AgInGeSe4 is known to have a band gap of about 1.58 eV.

The band gap of AgIn(WO4)2 is around 3.12 eV.

The conduction band of Ag2SrGeS4 lies around 1.73 eV above its valence band.

AgAlS2 exhibits a band gap of 3.13 eV.

Another example is Cu0.2Ag0.8InTe2, with a band gap of 0.93 eV.

Ag3Sn is a metallic conductor, and has no band gap.